Zinc germanium phosphide (ZnGeP2) is a semiconductor whose band gap is 2.2 eV. BGO (Bi4Ge3O12) has a 4.1 eV band gap. The band gap of La4Ge3S6O6 is around 3.67 eV. Na2ZnGe2Se6 has a band gap of 2.36 eV. GeS0.46Se0.54 is a semiconductor. Its band gap is 1.36 eV. $E_g$(copper cadmium germanium selenide (Cu2CdGeSe4)) = 1.2 eV.